By experiment, one obtains for PrScO3 (Pnma) a unit cell of a = 5.78 Å, b = 8.03 Å, c = 5.61 Å. By experiment, one obtains for Tb4Si2S3O7 (I41/amd) a unit cell of a = 11.74 Å, c = 13.7 Å, 14.7 Å³ per atom. By experiment, one obtains for C18H15NO2 (P21, 193 K) a unit cell of 9.5 Å³ per atom. By experiment, one obtains for ScF3 (Pm-3m, 300 K) a unit cell of a = 4.01 Å, 16.1 Å³ per atom.